## Ho2O2Se (P-3m1, 100 K)
Experimental results
unit cell: a = 3.814 Å

## NaAlSi2O6 (C2/c, 232 K)
Experimental results
unit cell: 10.04 Å³ per atom